Magnesium germanium diphosphide (MgGeP2) has a band gap of 2.0 eV.

RuPAs ($E_g$ = 0.8 eV) is a semiconductor.

Yttrium phosphate (YPO4) has a 8.1 eV band gap.

Take the band gap of Na0.3K0.7Ag2PS4 to be about 2.89 eV.

Cu3PS3Se exhibits a band gap of approximately 2.06 eV.

CsPbPSe4's band gap is approximately 2.08 eV.

Another example is sodium manganese(II) phosphate (NaMnPO4), with a band gap of approximately 5.18 eV.

Scandium(III) phosphate (ScPO4) is an insulator whose band gap is 7.2 eV.

Nickel phosphorus triselenide's band gap is around 1.2 eV.

With a band gap of 1.74 eV, Cd2P3I is a semiconductor.